The band gap of Cs₂PtCl₆ is about 2.16 eV. With a band gap of 4.63 eV, Cs2SnCl5.77Br0.23 is a wide-gap material. Cd₃PCl₃ is a semiconductor. Its band gap is about 2.7 eV. Rb₂ZrCl₄Br₂ ($E_g$ = 3.78 eV) is a wide-gap material. For SnCl₂, $E_g$ = 3.9 eV. How wide is the band gap in CrCl₃? It's approximately 3.0 eV. It takes about 2.42 eV to lift an electron across the band gap of CsSnBrCl₂. The conduction band of Bi₁₂O₁₅Cl₆ lies 2.54 eV above its valence band. With a band gap of about 8.29 eV, RbCl is an insulator. The accepted value for the band gap of Cs2SnCl4.86Br1.14 is 4.03 eV.